PuPd3 is a metallic conductor, and has no band gap. For SrPd3O4, the band gap is 0.22 eV. CeAlPd is a metal, with no band gap. Palladium monosilicide (PdSi) is a metal (E_g = 0 eV). The band gap of LaPdBi (0.05 eV) is narrower than that of palladium monosulfide (1.6 eV). The accepted value for the band gap of cesium hexabromopalladate is approximately 1.6 eV. Nb2PdS5 has no band gap: it is a metal. Ta2PdSe6 is a metal, with no band gap. PbVO2(SeO3)F is a semiconductor with a band gap of approximately 2.69 eV.